Take the energy gap of K7TaAs4 to be approximately 1.8 eV.

Take the energy gap of AsI3 to be approximately 2.08 eV.